Energy gap
- Na3PS4: 4.05 eV
- LiZnP: 2.04 eV
- EuNi2P2: 0 eV
- NaMnPO4: 5.18 eV